Table 8. Bandgap of some solids
Material	$E_g$ (eV)
La2S3	2.8
CoNb3S6	0
CsGaS3	2.78
Cu2Sn0.5Si0.5S3	1.4